CoC2(SN)2 is a wide-gap material whose band gap is around 3.2 eV.

The band gap of LaTaO2N (1.9 eV) is narrower than that of Zn0.51Ga0.49N0.49O0.51 (2.65 eV).

NbN0.8 is metallic, so its band gap is 0 eV.

With a band gap of about 2.3 eV, CaSnN2 is a semiconductor.

What is the band gap of Th3N4? It is approximately 1.7 eV.

Mg2PN3 possesses a band gap of about 5.0 eV.

CeN has a band gap of 0 eV. It is a metal.

For BN (hexagonal), $E_g$ = 5.96 eV.

FeC2(SN)2 is characterized by a band gap of about 3.2 eV.